The accepted value for the band gap of LaBi₂ClO₄ is 2.79 eV.

The band gap in Bi₂O₂(OH)(NO₃) amounts to about 3.24 eV.

BeAu is a metal, with no band gap.

TiBe₂ is a metal (Eg = 0 eV).

For Cd0.97Be0.03Te, the band gap is 1.61 eV.

NbBe₂ has no band gap: it is a metal.

How wide is the band gap in BeGeN₂? It's around 4.9 eV.

For ZrBe₁₃, the band gap is zero.

With a band gap of 10.6 eV, BeO is an insulator.

LaBe₁₃ is a metal, with no band gap.